RbSc(SeO3)2 is known to have a bandgap of 4.9 eV. The bandgap of rubidium bromide (RbBr) is about 7.4 eV. RbPb2Cl5's bandgap is approximately 4.83 eV. Elemental rubidium (Rb) is a metal ($E_g$ = 0 eV). The bandgap is 8.29 eV in rubidium chloride (RbCl), against 3.1 eV in rubidium metavanadate. The bandgap of RbHfCuS3 is about 1.7 eV. RbZnAgS2 has a 2.05 eV bandgap. Rb2AgPS4's bandgap is approximately 2.6 eV. Rubidium fluoride is known to have a bandgap of 10.3 eV.